## Ti3GeC2 (P63/mmc, powder): Approximate pressure at which a shear-induced structural transformation (alpha to beta Ti3GeC2) begins under non-hydrostatic compression (not biaxial strain); it is not seen up to 51 GPa under quasi-hydrostatic loading
Measured results
value: 26.6 GPa